With a gap of 6.18 eV, CH4N2O is an insulator. Li3GaN2 is characterized by a gap of approximately 4.15 eV. ZnGeN2 is a wide-gap material. Its gap is around 3.3 eV. Another example is Sr2Si5N8, with a gap of 4.68 eV. LaNiBN is a metal (Eg = 0 eV). Sn3N4 possesses a gap of around 1.55 eV.